Laboratory data

| formula | linear thermal expansion coefficient [10⁻⁶/K], experimental |
|---|---|
| Ir3Si2 (P63/mmc, powder, along c, 298 to 1373 K) | 9.5 |
| LiInS2 (Pna21, orthorhombic wurtzite-type (beta-NaFeO2 type), along c, 293 K) | 6.8 |
| Lu3Al5O12 (Ia-3d, 295 K) | 6 |
| Zr3AlC2 (P63/mmc, polycrystal, in the basal plane, 298 to 673 K) | 7.6 |
| CuGe2P3 (F-43m, 297 to 1103 K) | 8.2 |
| Mg2SiO4 (Pnma, powder, along c, 298 K) | 6 |
| Fe5Si3 (P63/mcm, polycrystal, 273 K) | 13 |
| AsS (P21/c, powder, 303 K) | 35 |
| NaZnSb (P4/nmm, powder, tetragonal PbClF (Cu2Sb) type, along c, 298 to 868 K) | 34 |
| Al1.036Ni0.916Pt0.046 (Pm-3m, 293 to 473 K) | 14 |
| Ti0.911Nb0.089 (Cmcm, orthorhombic alpha'' martensite, along c, 323 to 873 K) | 11 |
| Mn2Sb0.95Bi0.05 (P4/nmm, tetragonal Cu2Sb-type, in the basal plane, 300 K) | 22 |